## VZn3 (Pm-3m, 723 K): Solid-solubility limit of Al in VZn3 at 450 °C: the greatest Al content of the VZn3 phase in equilibrated Al-V-Zn alloys, in atomic percent
Experimental results
value: 25.2 at.%